LaTiO3 (Pnma, 290 K) was studied experimentally, and its unit cell equals a = 5.62 Å, b = 7.92 Å, c = 5.64 Å.

H2CN2 (P21/c, 200 K) was studied experimentally, and its unit cell equals 10.7 Å³ per atom.

HfTl2PbS4 (C2/c, 296 K) was studied experimentally, and its unit cell equals 25.2 Å³ per atom.

As measured, K2Ca(CO3)2 (R-3m) is found to have a unit cell of a = 5.38 Å, c = 18.12 Å.